- GeTe (R3m): Entropy gained when rhombohedral (R3m) GeTe turns into the cubic rocksalt phase on heating: low end of the range 0.9 to 3.1 J/(mol K) found for samples of differing stoichiometry: value (measured) 0.9 J/(mol K)
- NiS2 (Pa-3, polycrystal, 38.2 K): Entropy gained on warming through the first-order metal-to-insulator transition at 38.2 K (insulator minus metal) in NiS1.48Se0.52 (26% of S replaced by Se): value (measured) 1 J/(mol K)